compound & method & value [degC per at.% Co] \\
\hline
TiPd (Pmma): Average change in the B2 to B19 martensite start temperature of TiPd per at.% Co (of all atoms) put in place of Pd, from 0 to 4 at.%; negative means Co lowers it & experiment & -18 \\